The band gap is 0 eV for Ti₄Co₂O, 0 eV for CoSn₃, 0 eV for Sc₃CoC₄, 0.17 eV for CoSb₂, 0 eV for LaCo₉Si₄ and 0 eV for CoGe.